Na2ZnSn2S6 has a 2.71 eV bandgap.

The conduction band of BaPS3 lies 4.3 eV above its valence band.

Cu3BiS3's bandgap is 1.2 eV.

Consider ZnS0.5Te0.5, which has a bandgap of 2.36 eV.